According to lab measurements, Ca1.00Mg0.01As1.96P0.03S0.01H3.98O8 (P-1) has a unit cell of a = 8.561 Å, b = 7.693 Å, c = 5.721 Å.

According to lab measurements, RbCd(NO2)3 (R3, powder, 295 K) has a unit cell of a = 7.629 Å.

According to lab measurements, Ni3S2 (R32) has a unit cell of a = 5.747 Å, c = 7.135 Å, 13.60 Å³ per atom.

According to lab measurements, Ti0.8Zr0.2NiSn (F-43m) has a unit cell of a = 5.966 Å.

According to lab measurements, Cs2Sn0.97Ga0.03I5.97 (Fm-3m) has a unit cell of a = 11.641 Å.

In the laboratory, Cr7Mo3 (Im-3m) shows a unit cell of a = 2.976 Å.

In the laboratory, C12H22CoN4O6 (P-1, 100 K) shows a unit cell of 8.88 Å³ per atom.

In the laboratory, C18H10BrFNNiS10 (P1, 296 K) shows a unit cell of 14.88 Å³ per atom.